Measurements on CsI (Pm-3m) yield a Eu2+ absorption energy of 3 eV.